Going from HgCr₂S₄ to K₂Au₄CdS₄, the band gap rises from 1.4 eV to 2.79 eV.

Take the band gap of ZrS₂ to be approximately 1.68 eV.

Going from Tl₂In₂SeS₃ to SrZnGeS₄, the band gap rises from 2.19 eV to 3.63 eV.

In₂S₃ is a semiconductor whose band gap is 2.0 eV.

The valence and conduction bands of CdEr₂S₄ are separated by 1.8 eV.

The band gap of CdYb₂S₄ is 2.5 eV.

Consider Tl₂SnS₃, which has a band gap of 1.44 eV.

The band gap of CuSbS₂ is 1.5 eV.